Y2S3 is a semiconductor with a band gap of 2.58 eV.

TlTaS3 (Eg = 0.78 eV) is a semiconductor.

CsYbZnS3 is a semiconductor whose band gap is 2.61 eV.

Ag6PS5Cl has a band gap of about 2.01 eV.

The valence and conduction bands of La4Ge3S6O6 are separated by 3.67 eV.

PbTe0.6Se0.35S0.05 is characterized by a band gap of about 0.31 eV.

The band gap of Cd4SiS6 is 2.75 eV.

The band gap in SrCdSnS4 amounts to around 2.05 eV.

TlBiS2 has a 0.4 eV band gap.

The conduction band of Cu2EuGeS4 lies 2.32 eV above its valence band.